It takes about 1.2 eV to lift an electron across the bandgap of BiMn2O5.

The bandgap of manganese monophosphide (MnP) is 0 eV, as it is metallic.

Eg(Li3CaMnN3) = 1.19 eV.

SrMnGe2O6 is a wide-gap material with a bandgap of 3.39 eV.